| Crystal | Gap (eV) |
|---|---|
| LuB₂Ru₃ | 0 |
| LuNiAl | 0 |
| LuAu | 0 |
| LuH₂ | 0 |